Europium monotelluride (EuTe) is a semiconductor whose bandgap is 2.0 eV.

The conduction band of Pu2TeO2 lies 0.65 eV above its valence band.

CuGaSe0.75Te1.25 is a semiconductor with a bandgap of about 1.44 eV.

Cd0.9716Zn0.0284Te and rubidium hexabromotellurate(IV) (Rb2TeBr6) have bandgaps of 1.53 and 2.19 eV, respectively.

The bandgap is 1.58 eV in Cd0.877Zn0.123Te, against 0.7 eV in dithallium tritelluride.

For niobium tetratelluride, the bandgap is zero.

The bandgap of Be22Tc is 0 eV, as it is metallic.

What is the bandgap of technetium? It has none, as it is a metal.